The bandgap of KAgTeS3 is approximately 2.4 eV. Take the bandgap of KAl0.33Te1.67O6 to be approximately 2.05 eV. The conduction band of KCeSe4 lies 1.59 eV above its valence band. How wide is the bandgap in K2V3O8? It's 0.5 eV. The bandgap is 6.2 eV in potassium iodide (KI), against 1.51 eV in K2Hg6S7.